compound	value (lab-measured) [1e-15 cm2/(dyne K)]
RbI (Fm-3m): Temperature derivative of the volume compressibility of rock-salt RbI at 1 bar, identical by a Maxwell relation to minus the hydrostatic-pressure derivative of the volume thermal expansion coefficient (both referred to the initial volume V0). Positive means that the expansion coefficient, 119e-6 /K at 1 bar, falls under pressure	6.52
KI (Fm-3m): Temperature derivative of the volume compressibility of rock-salt KI at 1 bar, (∂β/∂T)_P with β = -(∂V/∂P)_T/V0. This mixed derivative equals minus the pressure slope of the volume expansivity (∂V/∂T)_P/V0, so the positive value means that thermal expansion falls under hydrostatic pressure	5.12